Measured properties

Task: give the experimental result for Sr2InOsO6 (P21/c, in a type I fcc pattern, by neutron diffraction, at low temperature).
Answer: magnetic order antiferromagnetic

Task: give the experimental result for Ho2Sn2O7 (Fd-3m, a spin ice).
Answer: magnetic order none